Li₂W₂O₇ has a 4.03 eV band gap.

The band gap of W₃P is 0 eV, as it is metallic.